PdCoO2 has no forbidden gap: it is a metal.

The valence and conduction bands of Li2Ti6O13 are separated by 3.52 eV.

C4H8N2O3 has a forbidden gap of 4.95 eV.

Sr2V2Se3O13 is a semiconductor whose forbidden gap is approximately 2.96 eV.